Some typical values of the bandgap are 2.72 eV for CsPbBr1.5Cl1.5, 4.1 eV for CsPb2Cl3.57Br1.43, 2.6 eV for CsCdGdSe₃, 2.83 eV for Cs3Sb0.96Bi1.04Cl9, 1.63 eV for CsAgSe₄, 0.1 eV for CsBi₄Te₆, 0 eV for CsOs₂O₆, 2.1 eV for CsSnBr2.01Cl0.99, 0 eV for Cs and 0 eV for BaCsFe₄As₄.